Take the band gap of Ge0.914Sn0.086 to be about 0.59 eV.

Ba3Ge2O4Te3 is a semiconductor. Its band gap is 2.08 eV.

Another example is Li2BaGeS4, with a band gap of 3.66 eV.

It takes 0.74 eV to lift an electron across the band gap of Si0.096Ge0.882Sn0.022.

Cs2HgGe3S8 has a 3.27 eV band gap.

GePb4Se5 is a narrow-gap material whose band gap is 0.35 eV.

For Ge2Y, the band gap is zero.

The band gap in SrGeOS2 amounts to approximately 3.9 eV.

Na4MgGe2Se6 is known to have a band gap of around 2.53 eV.

Sr18Ge9O5S31 has a band gap of 3.61 eV.